Values from experiment

Experiment gives ScFe6Ge4 (R-3m) a unit cell of a = 5.079 Å, c = 20.009 Å.

Experiments find that Ti12H2O25 (C2/m) has a unit cell of 11.87 Å³ per atom.